What is the band gap of Ce₂PdIn₈? It has none, as it is a metal. CeRh₃C has no band gap: it is a metal. The band gap of CeRu₃B₂ is 0 eV, as it is metallic. The band gap of CeOs₂ is 0 eV, as it is metallic. What is the band gap of K₄Ce₂Ta₁₀O₃₀? It is 2.3 eV. Ce₃Al₁₁ is a metal, with no band gap.